Bandgap
- yttrium monosilicide: 0 eV
- lutetium disilicate: 7.15 eV
- Ba0.35Sr0.65Si2: 1.15 eV
- silicon phosphide: 1.71 eV
- Mn4Si7: 0.6 eV
- B6Si: 0.5 eV